Trihafnium tetranitride is a semiconductor with a forbidden gap of 1.8 eV.

Hf0.3Ti0.7Se2 is a narrow-gap material with a forbidden gap of around 0.1 eV.